MnCuSb is a metallic conductor, and has no forbidden gap. MnSi is metallic, so its forbidden gap is 0 eV. What is the forbidden gap of Zn0.51Mn0.49Ga2Se4? It is about 2.38 eV. Mn₅SiB₂ is a metal, with no forbidden gap.